Take the bandgap of TmNiSb to be around 0.26 eV. E_g(Y2NiMnO6) = 1.68 eV. For ThNi2Al3, the bandgap is zero. Ni3Mn is metallic, so its bandgap is 0 eV.